iron pyroborate
Band gap: 3.6 eV

YNiBC
Band gap: 0 eV